Laboratory data

By experiment, one obtains for Cs (Im-3m) a work function of 1.95 eV. Measurements on CuBi(PSe3)2 (P-31c, nanostructure) yield a work function of 5.26 eV. Measurements on CsPbIBr2 (Pm-3m) yield a work function of 3.74 eV. By experiment, one obtains for NdB6 (Pm-3m, (110) face, 295 K) a work function of 3.16 eV. Measurements on Mo (Im-3m, (111) face) yield a work function of 4.52 eV. Measurements on Na (Im-3m, film, 81.5 nm, 293 K) yield a work function of 2.38 eV. By experiment, one obtains for LiCoO2 (R-3m, film) a work function of 5.1 eV. Measurements on W (Im-3m, (310) face) yield a work function of 4.32 eV. Measurements on WSe2 (P63/mmc, surface, (001) face, layered hexagonal) yield a work function of 5.2 eV. Measurements on TiO2 (I41/amd, (101) face) yield a work function of 4.8 eV. By experiment, one obtains for W (Im-3m, (211) face) a work function of 4.76 eV. Measurements on Ag (Fm-3m, (111) face) yield a work function of 4.46 eV.